The bandgap is 4.0 eV for TbTaO₄, 0 eV for Ta₃Pd₃Te₁₄, 1.8 eV for Hg₂Ta₂O₇, 4.66 eV for Ba₂ScTaO₆, 0.26 eV for (TaSe₄)₂I and 0 eV for TaTe₄.